Table 4. Bandgap of some solids
Material	Eg (eV)
strontium orthostannate	4.6
baria (BaO)	4.0